Laboratory data

Task: give the experimental result for AgTlO2 (R-3m, 3-layer polytype, powder).
Answer: unit cell a = 3.568 Å, c = 18.818 Å

Task: give the experimental result for AgNO3 (R3c).
Answer: unit cell a = 5.16 Å, c = 16.58 Å

Task: give the experimental result for Cs2Mn3Te4 (Ibam, 108 K).
Answer: unit cell a = 6.454 Å, b = 12.752 Å, c = 15.387 Å, 35.18 Å³ per atom

Q: What unit cell has been measured for BeTl2F4 (Pnma, 100 K)?
A: a = 7.683 Å, b = 5.831 Å, c = 10.353 Å, 16.56 Å³ per atom.

Q: What unit cell has been measured for Ce0.8Sn0.2O2 (Fm-3m)?
A: a = 5.381 Å.

Task: give the experimental result for C4HBr2O2 (C2/m, 293 K).
Answer: unit cell 16.09 Å³ per atom

Q: What unit cell has been measured for YbFe4Cu3O12 (Pn-3, 100 K)?
A: a = 7.289 Å, 9.68 Å³ per atom.

Q: What unit cell has been measured for Nb3Sn (Pm-3n)?
A: a = 5.289 Å, 18.49 Å³ per atom.

Task: give the experimental result for SnO2 (P42/mnm, film).
Answer: unit cell a = 4.724 Å, c = 3.176 Å

Task: give the experimental result for NaLuP2S6 (P-1, 298 K).
Answer: unit cell 21.83 Å³ per atom

Q: What unit cell has been measured for Yb2In13Pd6 (C2/m)?
A: 20.59 Å³ per atom.

Task: give the experimental result for MoTe2 (P21/m, 1T' monoclinic).
Answer: unit cell a = 6.328 Å, b = 3.475 Å, c = 13.861 Å

Q: What unit cell has been measured for YPd2Pb (Fm-3m)?
A: a = 6.778 Å, 19.46 Å³ per atom.

Task: give the experimental result for CoB4O7 (Cmcm).
Answer: unit cell b = 6.468 Å

Q: What unit cell has been measured for La2NaOsO6 (P21/c, powder, monoclinic double perovskite, P21/n setting, 4 K)?
A: a = 5.606 Å, b = 5.917 Å, c = 8.03 Å.

Q: What unit cell has been measured for Nd2Mn3Cu9As7 (P-6, 173 K)?
A: a = 9.913 Å, c = 3.961 Å, 16.05 Å³ per atom.

Q: What unit cell has been measured for SmMoClO4 (C2/m)?
A: a = 10.35 Å, b = 7.36 Å, c = 6.91 Å.

Q: What unit cell has been measured for Na9AlMo6O24 (C2/c, 293 K)?
A: 14.94 Å³ per atom.

Q: What unit cell has been measured for Rb2CuCl2Br2 (Cmce, powder, 295 K)?
A: a = 16.256 Å, b = 7.254 Å, c = 7.261 Å.

Q: What unit cell has been measured for Sn3Pt2 (P63/mmc)?
A: a = 4.325 Å, c = 12.934 Å.

Task: give the experimental result for H2CNO (P21/c, 100 K).
Answer: unit cell 8.97 Å³ per atom

Q: What unit cell has been measured for Nb3NiS6 (P6322, 294 K)?
A: a = 5.746 Å, c = 11.866 Å.

Task: give the experimental result for MgMoO4 (C2/m, 293 K).
Answer: unit cell 13.23 Å³ per atom

Q: What unit cell has been measured for Er5Ni2In (I4/mcm, polycrystal)?
A: a = 7.546 Å, c = 13.233 Å.